Al6Re has no band gap: it is a metal. TaReSi is a metallic conductor, and has no band gap. For La4Re6O19, the band gap is zero. ReSeS is known to have a band gap of approximately 1.39 eV. Re2B is a metal (Eg = 0 eV). Rb2PdC2 possesses a band gap of 2.77 eV.